Ca5MnPb3 has an energy gap of 0 eV. It is a metal.

InPb is a metal ($E_g$ = 0 eV).

For KPb2Br5, the energy gap is approximately 4.12 eV.

Pb2GeS4's energy gap is 2.29 eV.

V2PbO6 has a 2.6 eV energy gap.

PbCl2 is a wide-gap material whose energy gap is 4.88 eV.